Band-gap energy
- Cu₃TbS₃: 1.62 eV
- PbTb₂Te₄: 0.49 eV
- RbTb₂CuSe₄: 1.62 eV
- CsCdTbSe₃: 2.67 eV
- terbium(III) oxide: 3.8 eV
- technetium (Tc): 0 eV
- Tc₃W₂: 0 eV
- Tc₃Mo: 0 eV
- CsCdTmTe₃: 2.01 eV
- Bi₂Te₂Se: 0.3 eV